Potassium iodoplatinate (K2PtI6) has a bandgap of 1.36 eV.

K6CdTe4's bandgap is around 2.51 eV.

E_g(potassium tetratitanate (K2Ti4O9)) = 3.54 eV.

It takes 5.11 eV to lift an electron across the bandgap of KCdCO3F.

What is the bandgap of IrNb? It has none, as it is a metal.

The bandgap of Zr2Ir is 0 eV, as it is metallic.